Laboratory data

According to lab measurements, KI (Fm-3m) has an elastic constant C12 of 4.5 GPa.